Hg(CNO)2 is a wide-gap material. Its band gap is 4.4 eV. C6Li has no band gap: it is a metal.